Band gap
- BeAl₂O₄: 9.0 eV
- Ag0.65Bi0.45I2: 1.5 eV